According to lab measurements, Ba0.92Ni4Sb6.7Sn5.3 (Im-3, 99% dense, 295 K) has a transverse speed of sound of 2.4 km/s.
According to lab measurements, GaN (P63mc, from the single-crystal elastic constants) has a transverse speed of sound of 4.4 km/s.
In the laboratory, Fe2SiO4 (Fd-3m, polycrystal) shows a transverse speed of sound of 4.1 km/s.
According to lab measurements, Ga6Te10Pb (P3121, polycrystal, 98% dense, 298 K) has a transverse speed of sound of 1.6 km/s.
According to lab measurements, U3Si2 (P4/mbm, polycrystal, 96% dense, 300 K) has a transverse speed of sound of 2.3 km/s.
In the laboratory, ZrCoSb (F-43m, give or take 0.22, at room temperature, by ultrasonic pulse-echo, on a polycrystal) shows a transverse speed of sound of 3.1 km/s.
In the laboratory, Ni (Fm-3m, polycrystal) shows a transverse speed of sound of 3.1 km/s.
In the laboratory, Al0.995Fe0.005HO2 (Pnma) shows a transverse speed of sound of 5.8 km/s.